Table 8. Band gap of some solids
Material	Eg (eV)
cadmium thiogermanate (Cd4GeS6)	2.52
LaOBiS2	1.0
Ba2ZnS3	3.18
diyttrium dioxide sulfide	4.7
CsYSiS4	3.8
cobalt disulfide	0